Barium metaniobate is a wide-gap material. Its band gap is about 3.77 eV.

KTiAsO₅ is a wide-gap material whose band gap is about 3.29 eV.